Band-gap energy
- CaTa4O11: 4.4 eV
- KTaN2: 2.5 eV
- lanthanum tantalum oxynitride (LaTaON2): 2.0 eV
- TaGe1.5Si0.5: 0 eV
- Ta2PdSe6: 0 eV
- LiNb0.3Ta0.7O3: 4.09 eV
- tantalum hemicarbide (Ta2C): 0 eV
- ditantalum nitride (Ta2N): 0 eV
- KTbSe4: 1.65 eV
- terbium metal: 0 eV